KCl0.05Br0.95 (Fm-3m) was studied experimentally, and its unit cell equals a = 6.585 Å.

MnBC5Cl2O5 (Fdd2, 173 K) was studied experimentally, and its unit cell equals a = 6.776 Å, b = 23.778 Å, c = 12.024 Å, 17.30 Å³ per atom.

As measured, KSi18C14O40 (P-6m2, 273 K) is found to have a unit cell of a = 13.256 Å, c = 7.536 Å, 15.71 Å³ per atom.

As measured, TaC (Fm-3m) is found to have a unit cell of a = 4.454 Å, 11.04 Å³ per atom.

Ba2MgH6 (P-3m1, powder, 298 K) was studied experimentally, and its unit cell equals a = 5.731 Å, c = 4.519 Å.

PrZn (Pm-3m) was studied experimentally, and its unit cell equals a = 3.678 Å, 24.88 Å³ per atom.

FePb2(CN)6 (P-3, powder) was studied experimentally, and its unit cell equals a = 7.135 Å, c = 5.453 Å.

Ta0.9754W0.0246 (Im-3m) was studied experimentally, and its unit cell equals a = 3.302 Å.

LiCo0.95Al0.05O2 (R-3m) was studied experimentally, and its unit cell equals a = 2.812 Å, c = 14.07 Å.

As measured, NdSc0.90Sb (I4/mmm, 300 K) is found to have a unit cell of a = 4.415 Å, c = 16.381 Å.

CaMoO3 (Pnma) was studied experimentally, and its unit cell equals a = 5.582 Å, b = 7.78 Å, c = 5.451 Å, 11.84 Å³ per atom.

As measured, Cs2NaTbCl6 (Fm-3m, powder) is found to have a unit cell of a = 10.764 Å.